Some typical values of the band gap are 0 eV for B12Y, 2.3 eV for BaY2NiO5, 0 eV for B4Ru4Y and 0 eV for YSe.